The band gap of NpOs2 is 0 eV, as it is metallic.

NpSn3 has no band gap: it is a metal.